The band-gap energy is 2.2 eV for NaK3Sn3Se8, 0.9 eV for stannous selenide, 1.69 eV for Ce4Se3O4 and 2.43 eV for cadmium gallium selenide (CdGa2Se4).